LuC₂ is metallic, so its band gap is 0 eV.

Consider C₁₄H₁₀, which has a band gap of 3.9 eV.

Na₃C₃N₃O₃ (E_g = 5.06 eV) is an insulator.

Nb₂CCl₂ is a metal, with no band gap.